| Material | $E_g$ (eV) |
|---|---|
| EuAgSeF | 2.11 |
| EuFe₂P₂ | 0 |
| EuNi₂P₂ | 0 |
| Eu₄O₄Se₃ | 1.26 |
| EuMn₂P₂ | 0.68 |
| EuCuBi | 0 |